Laboratory data

Task: give the experimental result for MnH2Cl2O (Pnma, down to about 0.5 K, from the heat capacity).
Answer: magnetic order antiferromagnetic

Q: What magnetic order has been measured for Co2P2Sm (I4/mmm, of the Co moments, for Co)?
A: antiferromagnetic.